NiTa2 has no band gap: it is a metal. The valence and conduction bands of dimagnesium nickel tetrahydride (Mg2NiH4) are separated by around 1.68 eV. The band gap in Lu2NiMnO6 amounts to 1.56 eV. YbNiSn is a metallic conductor, and has no band gap. $E_g$(YNMO (Y2NiMnO6)) = 1.68 eV. For lutetium nickel borocarbide (LuNi2B2C), the band gap is zero.